CsYbZnS3 has a 2.61 eV band gap. Take the band gap of CsHf0.5W1.5O6 to be approximately 3.5 eV. CsCdSmSe3 is a semiconductor. Its band gap is about 2.47 eV. The accepted value for the band gap of Cs2AgF4 is 2.2 eV. The band gap in Cs4PbI6 amounts to 3.38 eV. With a band gap of about 3.5 eV, CsNbWO6 is a wide-gap material. The conduction band of Cs3BAs2 lies 1.8 eV above its valence band. The band gap in CsPbCO3F amounts to 4.15 eV. Cs2BiAgBr6 is a semiconductor with a band gap of 2.19 eV. The accepted value for the band gap of CsCuPSe3 is about 2.44 eV.